Table 5. Band gap of some solids
Material	$E_g$ (eV)
CeSbSe2O	0.6
ZnCd2Se3	1.99
Tl0.8In0.8Sn0.2Se2	1.79
SnS0.83Se1.17	1.53